Mn3TeO6 is a semiconductor whose band gap is around 2.6 eV.

The band gap of Ti4Ir2O is 0 eV, as it is metallic.

The band gap of Ba2SrSc2Cu2S2O5 is 3.12 eV.

AgIO4 exhibits a band gap of 1.69 eV.

The accepted value for the band gap of Sc2O3 is about 6.0 eV.

How wide is the band gap in PbFe12O19? It's around 2.3 eV.

The conduction band of Ca2P2O7 lies 8.3 eV above its valence band.

What is the band gap of Gd3Ga5O12? It is 5.7 eV.

For CsBa2Nb3O10, the band gap is approximately 3.25 eV.

E_g(Sr2ZnMoO6) = 2.7 eV.